Table 1. Gap of some solids
Material	Eg (eV)
YRuO3	0.07
Y3GaO6	5.49
Pt3Y7	0
Ge2Y	0
YOs3B2	0
CuYO2	3.5